Sr4V2(Se2O7)3 is a semiconductor. Its band gap is about 2.66 eV. The band gap of V3Au is 0 eV, as it is metallic. What is the band gap of V2AlC? It has none, as it is a metal. E_g(TbV2BiO8) = 2.62 eV. V3O5's band gap is around 0.62 eV. What is the band gap of VRu? It has none, as it is a metal. Take the band gap of TmVO4 to be 3.7 eV. The band gap is 3.79 eV in HoVO4, against 2.6 eV in YbV2BiO8. VH0.5 is metallic, so its band gap is 0 eV.